Table 5. Bandgap of some solids
Material	Eg (eV)
LaNiSn	0
Cs₂SnGeBr₆	1.9
CsSnCl0.3Br2.7	1.87
Sn₃PO₅F	3.62